- InN (P63mc, 295 K): Linear hydrostatic pressure coefficient of the E2(high) phonon frequency (489 cm-1 at zero pressure) of wurtzite InN (positive: stiffens under compression): value (lab-measured) 5.1 cm-1/GPa
- C4H10N2O4 (P212121): Rise in wavenumber per GPa of hydrostatic pressure of the 391 cm-1 NH3+ torsion Raman mode of L-asparagine monohydrate (linear fit below 2.1 GPa, a range that spans transitions reported at about 0.1, 0.6 and 1.3 GPa; positive = stiffening): value (lab-measured) 3.7 cm-1/GPa
- CdAl2S4 (I-4): Linear pressure coefficient dω/dP at zero pressure (quadratic fit) of the B Raman mode at 205 cm-1; positive means it stiffens under hydrostatic compression: value (lab-measured) 0.87 cm-1/GPa
- CdAl2S4 (I-4, 295 K): Linear pressure coefficient dω/dP at zero pressure (quadratic fit) of the E(LO) Raman mode at 94.1 cm-1; positive means it stiffens under hydrostatic compression: value (lab-measured) 0.25 cm-1/GPa
- InN (P63mc, film, wurtzite, 300 K): E1(TO), zone centre, linear coefficient: value (lab-measured) 5.3 cm-1/GPa
- CaZnF4 (I41/a, scheelite): Ag 474 cm-1 stretching, slope over 0-1.5 GPa: value (lab-measured) 5.91 cm-1/GPa
- Y2O3 (C2/m, nanostructure, 295 K): Linear pressure coefficient dω/dP of the Raman mode of monoclinic B-type Y2O3 at 505.6 cm-1 (zero pressure; tentatively Ag(12)); positive means the mode stiffens under hydrostatic compression: value (lab-measured) 3.79 cm-1/GPa
- EuCrO3 (Pnma, powder, orthorhombic perovskite, 300 K): Ag(1) Cr-O anti-stretching mode: value (lab-measured) 5.69 cm-1/GPa
- BaO2 (I4/mmm, powder, 295 K): pressure coefficient of the A1g (O-O stretching) Raman mode at zero pressure: value (lab-measured) 4.9 cm-1/GPa
- Al2O3 (R-3c): Pressure slope of the Eg Raman mode at 448.7 cm-1 in sapphire, up to 1 GPa; positive means the frequency rises under hydrostatic compression: value (lab-measured) 1.66 cm-1/GPa
- TiOCl (Pmmn, layered, buckled Ti-O bilayers, 300 K): initial linear decrease of optical charge gap, below 8 GPa (printed as magnitude of decrease): value (lab-measured) 240 cm-1/GPa
- ZnO (P63mc, wurtzite, 300 K): E1 LO-TO splitting, linear coefficient: value (lab-measured) -0.47 cm-1/GPa
- InN (P63mc, film, wurtzite, 300 K): E2(low), zone centre, linear coefficient: value (lab-measured) -0.35 cm-1/GPa
- C (P63/mmc, graphite): 2D' peak shift per hydrostatic pressure: value (lab-measured) 9 cm-1/GPa
- MgGeO3 (R-3, powder): Linear pressure slope of the Ag GeO6-translation Raman mode at 330 cm-1 in ilmenite-type MgGeO3, at room temperature in runs up to 22.4 GPa (positive: frequency rises with pressure): value (lab-measured) 1.208 cm-1/GPa
- CeSiO4 (I41/amd, powder, zircon, 300 K): SiO4 internal mode nu2 (second table column): value (lab-measured) 1.2 cm-1/GPa